Ti(SnO2)2 has a 1.5 eV band gap. The band gap of vanadium(III) oxide chloride (VOCl) is 2.0 eV.